NaYbSe2
Band gap: 1.9 eV

Na8Si46
Band gap: 0 eV